| Material | Gap (eV) |
|---|---|
| BaCdGeS4 | 2.58 |
| Ba2As2Se5 | 1.45 |